Table 9. Band gap of some solids
Material	E_g (eV)
Sr3SbN	1.15
C8H22N2O20	4.01
Th3N4	1.7
TaN	0
LaPtBN	0
C16H22Cl6F2N2Sn	4.24
MnCN2	3.4
Ca5Sb2(NH)2	1.88
Ca3PbN	0
NaH4C3N3O4	5.06